Laboratory data

When MoSe2 (P63/mmc, monolayer, 1H monolayer) is measured, the electron mass is 0.8 m_e.
Researchers measured AgCl (Fm-3m) and found that its electron mass is 0.3988 m_e.